| Material | Gap (eV) |
|---|---|
| cadmium(II) oxide (CdO) | 0.84 |
| Cd3Se3O10 | 4.39 |
| PbSbO2I | 2.48 |
| Ni(HO)2 | 3.5 |